Take the band gap of Ba₂As₂Se₅ to be 1.45 eV.

The band gap in barium molybdate (BaMoO₄) amounts to 4.43 eV.

BaBiTe₃ is known to have a band gap of 0.26 eV.

Consider Ba₂DySbO₆, which has a band gap of about 4.52 eV.

BaZr0.9999Bi0.0001O3 exhibits a band gap of about 4.9 eV.

Ba₂CoO₂Ag₂Se₂ has a band gap of 1.49 eV.